The energy gap is 1.43 eV for Cu3Cd2In3S8, 1.43 eV for Cd5Te4Se, 2.42 eV for CdS (wurtzite), 1.99 eV for Zn0.33Cd0.67Se, 2.83 eV for Cd0.5Ca0.5O and 2.23 eV for Cd0.37Zn0.63Se.